Measurements on YFe10V2 (I4/mmm) yield a unit cell of a = 8.483 Å, c = 4.764 Å.
By experiment, one obtains for H16PtC6I2N2 (C2/c, 100 K) a unit cell of 10.77 Å³ per atom.
By experiment, one obtains for Fe2Pb3WO9 (Pm-3m, 300 K) a unit cell of a = 3.983 Å.
Measurements on C4H9ON5S (P21/c, 173 K) yield a unit cell of 9.69 Å³ per atom.
By experiment, one obtains for P3N5 (Imm2, powder) a unit cell of a = 2.617 Å.
Measurements on Ce3Si2S8Cl (C2/c) yield a unit cell of 23.35 Å³ per atom.
Measurements on NdAgAs2 (Pmmn) yield a unit cell of a = 4.012 Å, b = 4.052 Å, c = 10.501 Å, 21.34 Å³ per atom.
By experiment, one obtains for Hf2PbC (P63/mmc, powder) a unit cell of c = 14.47 Å.
By experiment, one obtains for NbBi4ClO8 (Pna21) a unit cell of a = 28.812 Å, b = 5.49 Å, c = 5.447 Å, 15.39 Å³ per atom.
Measurements on Ga2SnGeS6 (Fdd2, 298 K) yield a unit cell of a = 7.229 Å, b = 45.366 Å, c = 11.607 Å, 23.79 Å³ per atom.
By experiment, one obtains for KCl0.75Br0.25 (Fm-3m) a unit cell of a = 6.361 Å.
By experiment, one obtains for SrV3O7 (Pmmn, 275 K) a unit cell of a = 5.297 Å, b = 10.53 Å, c = 5.309 Å, 13.46 Å³ per atom.
By experiment, one obtains for Ag2H12C3S3Br2N6 (P2/c, 100 K) a unit cell of 12.72 Å³ per atom.
Measurements on Cu3B4Pb2O11 (P2/c, 153 K) yield a unit cell of 11.62 Å³ per atom.
Measurements on K2GeI6O18 (R-3) yield a unit cell of a = 11.164 Å, c = 11.336 Å, 15.11 Å³ per atom.
By experiment, one obtains for H13C4S2NO6 (P21/c) a unit cell of 9.98 Å³ per atom.
Measurements on C9H3FMn2O6 (C2/c, 150 K) yield a unit cell of 11.57 Å³ per atom.
Measurements on Mn2SiP4O14 (C2/c) yield a unit cell of 12.35 Å³ per atom.
By experiment, one obtains for Y2O3 (Ia-3, ceramic, cubic bixbyite, 300 K) a unit cell of a = 10.61 Å.
By experiment, one obtains for Cs3NbO8 (I-42m, powder) a unit cell of c = 8.345 Å.
By experiment, one obtains for TaSe3 (P21/m, monoclinic layered TaSe3, 298 K) a unit cell of a = 9.822 Å, b = 3.495 Å.
By experiment, one obtains for H9C6IBrNO (P21/c, 200 K) a unit cell of 12.40 Å³ per atom.
Measurements on Mo0.94Co0.06S2 (P63/mmc, nanostructure) yield a unit cell of a = 3.146 Å, c = 12.352 Å.
By experiment, one obtains for C10H11NOS (P-1, 298 K) a unit cell of 9.58 Å³ per atom.